composition & method & unit cell \\
\hline
KPrSe2 (R-3m, 300 K) & experiment & c = 22.752 Å \\
TbHO (Fm-3m) & experiment & a = 5.354 Å \\
C10H5FNO (P-1, 293 K) & experiment & 10.94 Å³ per atom \\
Na0.8Fe0.4Co0.4Ti0.2O2 (R-3m, powder, O3-type layered (alpha-NaFeO2 type)) & experiment & a = 2.947 Å, c = 16.362 Å \\
Li3.333Ti3.667Cr2O12 (Fd-3m, cubic spinel) & experiment & a = 8.329 Å \\
NdGaO3 (Pnma) & experiment & a = 5.495 Å, b = 7.687 Å, c = 5.418 Å, 11.44 Å³ per atom \\
KAs4O6Cl (P6/mmm) & experiment & a = 5.252 Å, c = 8.88 Å \\
PrFeO3 (Pnma, powder, orthorhombic perovskite, Pnma setting, 300 K) & experiment & a = 5.57 Å, b = 7.79 Å, c = 5.48 Å \\
Nb (Im-3m, body-centred cubic, 300 K) & experiment & a = 3.3 Å \\
LaBiPd (F-43m) & experiment & a = 6.82 Å \\
Na3LaMn3As3O15 (P63/m, 293 K) & experiment & a = 11.167 Å, c = 6.035 Å, 13.03 Å³ per atom \\
C10H8F3N2V (I222, 150 K) & experiment & a = 3.797 Å, b = 10.769 Å, c = 11.312 Å, 9.64 Å³ per atom \\
HoAu (Cmcm) & experiment & a = 3.685 Å, b = 10.835 Å, c = 4.595 Å \\
CsB3O2NH2 (P-421m) & experiment & a = 10.066 Å, c = 11.013 Å, 15.50 Å³ per atom \\
USb2 (P4/nmm) & experiment & a = 4.272 Å, c = 8.741 Å, 26.59 Å³ per atom \\
CdH10S2N4O8 (P-1, 120 K) & experiment & 9.10 Å³ per atom \\
SmNi0.78Bi2.08 (P4/nmm, 295 K) & experiment & a = 4.5 Å, c = 9.42 Å \\
Mn4Si7 (P-4c2, film) & experiment & a = 5.525 Å, c = 17.463 Å \\
C10H10NO3 (P-1, 150 K) & experiment & 9.17 Å³ per atom \\
InNbO4 (P2/c, powder) & experiment & a = 4.843 Å, b = 5.771 Å, c = 5.149 Å \\
NdBPt3 (P4mm) & experiment & a = 3.989 Å, c = 5.048 Å, 16.06 Å³ per atom \\
H4CN2O (P-421m, 81 K) & experiment & a = 5.596 Å, c = 4.716 Å, 9.23 Å³ per atom \\
BiTe0.55S0.45 (P-3m1) & experiment & a = 4.246 Å, c = 23.26 Å \\
Ca3Al2H12O12 (Ia-3d, 200 K) & experiment & a = 12.553 Å, 8.53 Å³ per atom \\